Values from experiment

formula	unit cell (measured)
LiCuCrF6 (P42/mnm)	a = 4.616 Å
Mg0.880Fe0.106Si1.007O3 (Pnma)	b = 6.905 Å
NaH0.95F0.05 (Fm-3m, 300 K)	a = 4.864 Å
NiAl2O4 (Fd-3m, powder)	a = 8.053 Å
Zn2NI (Pnma)	a = 6.359 Å
Co2Ti0.4Nb0.6Al (Fm-3m)	a = 5.886 Å
NaTiS2 (R-3m)	a = 3.469 Å, c = 20.58 Å, 17.87 Å³ per atom
Ni1.95Mg0.05GeO4 (Fd-3m)	a = 8.219 Å
TaAs (I41md, powder, tetragonal I4_1md, 300 K)	a = 3.438 Å, c = 11.648 Å
C12H5BrF4N2 (P-1, 150 K)	11.85 Å³ per atom
NbC0.60N0.40 (Fm-3m)	a = 4.451 Å
KP2Rh2 (I4/mmm)	a = 3.884 Å, c = 12.986 Å, 19.59 Å³ per atom
MnHg(SeCN)4 (I-4)	a = 11.454 Å
Rb3VS4 (Pnma, 153 K)	a = 9.396 Å, b = 10.889 Å, c = 9.364 Å, 29.94 Å³ per atom
SrClF (P4/nmm)	a = 4.126 Å, c = 6.958 Å, 19.74 Å³ per atom
Fe1.96Co0.04O3 (R-3c, 295 K)	a = 5.044 Å, c = 13.796 Å
Dy2H4S3O12 (C2/c, 296 K)	11.86 Å³ per atom
Nb3Br8 (R-3m)	a = 7.08 Å, c = 38.975 Å, 25.64 Å³ per atom
LaCo0.3Ni0.7O3 (R-3c, 295 K)	a = 5.463 Å, c = 13.148 Å
NaLa6OsI12 (R-3)	a = 16.214 Å, c = 11.172 Å, 42.39 Å³ per atom
LiMnPO4 (Pnma, powder, olivine-type orthorhombic, Pnma setting, 300 K)	b = 6.095 Å
FeV2S4 (C2/m, powder)	b = 3.291 Å
YbCdAu (Pnma)	a = 7.316 Å, b = 4.329 Å, c = 8.758 Å, 23.12 Å³ per atom
Fe2CoSi (Fm-3m, powder, 295 K)	a = 5.64 Å
NdTa7O19 (P-6c2)	a = 6.223 Å, c = 19.939 Å, 12.38 Å³ per atom
Zn0.85Mn2.15O4 (I41/amd, tetragonal spinel)	a = 5.756 Å, c = 9.266 Å
CrCoNi (Fm-3m, face-centered cubic solid solution, 300 K)	a = 3.567 Å
PdS (P42/m)	a = 6.429 Å, c = 6.611 Å, 17.08 Å³ per atom
RbGaS2 (C2/c, 293 K)	26.01 Å³ per atom
CoHgSb2H18C6Se5N4 (P-1, 296 K)	12.55 Å³ per atom
Na2SO4 (Cmcm)	a = 5.627 Å, b = 8.966 Å, c = 6.974 Å, 12.57 Å³ per atom
BH3O3 (P-1)	9.77 Å³ per atom